Laboratory data

AsS (C2/c) by measurement -> unit cell 25.38 Å³ per atom
Al2Au0.34Pt0.66 (Fm-3m, film) by measurement -> unit cell a = 5.952 Å
K3GaP3O9N (P213, cubic Na3Al(PO3)3N type, 293 K) by measurement -> unit cell a = 9.731 Å
Cs2SnI6 (Fm-3m, 293 K) by measurement -> unit cell a = 11.628 Å, 43.67 Å³ per atom
Ag0.2Pd0.8 (Fm-3m, face-centered cubic solid solution) by measurement -> unit cell a = 3.933 Å
InNbO4 (P2/c, powder) by measurement -> unit cell a = 4.836 Å, b = 5.771 Å, c = 5.144 Å
LiAl(SiO3)2 (P6222) by measurement -> unit cell a = 5.217 Å, c = 5.464 Å
Re0.6Mo0.4 (P42/mnm, 295 K) by measurement -> unit cell a = 9.585 Å, c = 4.979 Å
K2EuGeSe5 (P21/c, 167 K) by measurement -> unit cell 29.22 Å³ per atom
Y2Mn2O7 (Fd-3m, powder) by measurement -> unit cell a = 9.896 Å
Cs2SbCl6 (I41/amd, powder) by measurement -> unit cell a = 10.465 Å, c = 21.009 Å
Na0.8La0.8Zr0.2Cl4 (P63/m, 300 K) by measurement -> unit cell a = 7.578 Å, c = 4.357 Å
K2Ni3S4 (Fddd) by measurement -> unit cell a = 5.723 Å, b = 10.04 Å, c = 26.059 Å, 20.80 Å³ per atom
Ba2TaInO6 (Fm-3m) by measurement -> unit cell a = 8.296 Å
HfTe5 (Cmcm, powder, 295 K) by measurement -> unit cell a = 3.971 Å, b = 14.499 Å, c = 13.729 Å
B0.67C0.33N0.67 (F-43m) by measurement -> unit cell a = 3.613 Å
C7H8 (P-1, 293 K) by measurement -> unit cell 8.80 Å³ per atom
WSCl4 (P-1) by measurement -> unit cell b = 6.923 Å
VS2 (P-3m1) by measurement -> unit cell a = 3.23 Å
Pt0.5Pd0.5 (Fm-3m, nanostructure) by measurement -> unit cell a = 3.912 Å
Rb2SnBr6 (Fm-3m, 101 K) by measurement -> unit cell a = 10.577 Å
ZnAg2SnS4 (I-4, powder, 295 K) by measurement -> unit cell a = 5.813 Å, c = 10.779 Å
Ba3GdRu2O9 (P63/mmc) by measurement -> unit cell a = 5.91 Å, c = 14.61 Å, 14.73 Å³ per atom
Mn2ZnAs2 (P-3m1) by measurement -> unit cell a = 4.099 Å, c = 6.572 Å, 19.13 Å³ per atom